For CePt3Si, the gap is zero. The gap of CePd2Al3 is 0 eV, as it is metallic. What is the gap of CeNi2Ge2? It has none, as it is a metal. The gap is 2.77 eV in Ce3Cl(SiS4)2, against 1.3 eV in CeErS3. What is the gap of CeIrGe3? It has none, as it is a metal.